| Crystal | $E_g$ (eV) |
|---|---|
| Lu0.5Er0.5VO4 | 3.68 |
| LuCo3B2 | 0 |
| Ge10Ir4Lu5 | 0 |
| Lu0.5Pr0.5VO4 | 3.21 |
| La3LuSe6 | 1.26 |
| LuGa5Co | 0 |